The energy gap in Sr₄V₂(Se₂O₇)₃ amounts to around 2.66 eV. For SrLaCuS₃, E_g = 1.86 eV.